CeCu₃Al₂ is a metallic conductor, and has no band gap. Sr₂GaO₃CuSe is a semiconductor whose band gap is 1.86 eV. E_g(Hf₃Fe(CuS₄)₂) = 0.22 eV. The conduction band of Nb0.78Ta0.22CuO3 lies approximately 1.97 eV above its valence band.